| Compound | Eg (eV) |
|---|---|
| zirconium disulphide (ZrS2) | 1.68 |
| Rb2Gd4Cu4S9 | 1.94 |
| Li2MnSn3S8 | 1.28 |
| Sr2InO3CuS | 2.29 |